CeRh3B2 has a band gap of 0 eV. It is a metal.

NaRhO2 is characterized by a band gap of 1.8 eV.

Ge10Rh4Y5 has no band gap: it is a metal.

Uranium rhodium germanide is a metal (Eg = 0 eV).

The band gap of AsRh is 0 eV, as it is metallic.

For CeRhAl4Si2, the band gap is zero.

CeRh is metallic, so its band gap is 0 eV.

Rh17S15 is a metal, with no band gap.

BiRh has a band gap of 0 eV. It is a metal.

TiRh3 has no band gap: it is a metal.